PbSnS3 has a band gap of about 1.05 eV.

Another example is TlPb2Br3I2, with a band gap of 2.53 eV.

The band gap in Pb2Nb2Se4O15 amounts to approximately 3.15 eV.

The valence and conduction bands of Pb3Se2Br2 are separated by 1.48 eV.